Another example is Sr2GaO3CuSe, with a band gap of 1.86 eV. GaSb has a 0.7 eV band gap. LaGaO3 possesses a band gap of approximately 4.4 eV. The valence and conduction bands of Gd3Sc2Ga3O12 are separated by 6.4 eV. CuGaSe0.75Te1.25 has a 1.44 eV band gap. Li2Ga2GeS6 possesses a band gap of about 3.51 eV.